| Compound | Band gap (eV) |
|---|---|
| Pb3Sb8S15 | 1.6 |
| Pb9As4S15 | 1.6 |
| Pb2BO3Br | 3.33 |
| CsPbBr2Cl | 2.57 |